Laboratory data

In the laboratory, MgCO3 (R-3c) shows a bulk modulus of 114 GPa.

In the laboratory, GaSb (F-43m, 300 K) shows a bulk modulus of 56.2 GPa.

According to lab measurements, ZnFe2O4 (Fd-3m, powder) has a bulk modulus of 174 GPa.

In the laboratory, Ge (Fd-3m, diamond cubic) shows a bulk modulus of 77 GPa.

In the laboratory, MnPSe3 (R-3, powder) shows a bulk modulus of 35 GPa.

In the laboratory, KCl (Fm-3m, 298 K) shows a bulk modulus of 17.3 GPa.

According to lab measurements, GdPd3B0.35 (Pm-3m, powder, cubic, boron-filled Cu3Au type (perovskite-related), 300 K) has a bulk modulus of 152 GPa.

In the laboratory, TbB4 (P4/mbm, powder, 295 K) shows a bulk modulus of 176.1 GPa.

In the laboratory, Ge3N4 (Fd-3m) shows a bulk modulus of 254 GPa.

In the laboratory, DyMn2 (Fd-3m, powder) shows a bulk modulus of 63 GPa.

According to lab measurements, Sr2CrReO6 (Fm-3m, powder, 295 K) has a bulk modulus of 170 GPa.

According to lab measurements, Gd2Zr2O7 (Fd-3m, powder) has a bulk modulus of 156 GPa.

In the laboratory, B0.67C0.33N0.67 (F-43m, 300 K) shows a bulk modulus of 355 GPa.

According to lab measurements, FeSi (Pm-3m, powder) has a bulk modulus of 225 GPa.

In the laboratory, Na24Si136 (Fd-3m, powder, clathrate-II, 294 K) shows a bulk modulus of 85 GPa.

In the laboratory, BaF2 (Fm-3m, 298 K) shows a bulk modulus of 58.12 GPa.

According to lab measurements, In2S3 (I41/amd, powder) has a bulk modulus of 63 GPa.

According to lab measurements, Pr2CuO4 (I4/mmm, powder, 300 K) has a bulk modulus of 160 GPa.

According to lab measurements, CaSiO3 (C2/c) has a bulk modulus of 81 GPa.

In the laboratory, BaZnAsF (P4/nmm, powder) shows a bulk modulus of 56 GPa.

According to lab measurements, NiSi (Pnma, powder, 300 K) has a bulk modulus of 165 GPa.

In the laboratory, Pr2Ir2O7 (Fd-3m, powder, pyrochlore, 300 K) shows a bulk modulus of 181.2 GPa.

According to lab measurements, HfNbZrTi (Im-3m, bcc solid solution) has a bulk modulus of 88.3 GPa.

According to lab measurements, BeO (P63mc, wurtzite (B4), 300 K) has a bulk modulus of 249 GPa.

According to lab measurements, Ca3Al2Si3O12 (Ia-3d, cubic garnet) has a bulk modulus of 167.8 GPa.

In the laboratory, Ba (Im-3m) shows a bulk modulus of 9.4 GPa.

According to lab measurements, Gd1.5Ce0.5Ti2O7 (Fd-3m, pyrochlore, 300 K) has a bulk modulus of 185 GPa.

In the laboratory, Sr3(PO4)2 (R-3m, powder) shows a bulk modulus of 89.5 GPa.

In the laboratory, LaCO3F (P-62c, hexagonal bastnäsite, 300 K) shows a bulk modulus of 105 GPa.

In the laboratory, TiSi2 (Fddd) shows a bulk modulus of 148.9 GPa.

In the laboratory, MnTiO3 (R-3) shows a bulk modulus of 170 GPa.

In the laboratory, CH4N2O (P-421m, 293 K) shows a bulk modulus of 11.1 GPa.